Experimental results

composition, source, unit cell
"La1.7Sr0.3NiO4 (I4/mmm, powder, tetragonal K2NiF4-type, 300 K)", measured, "a = 3.83 Å, c = 12.71 Å"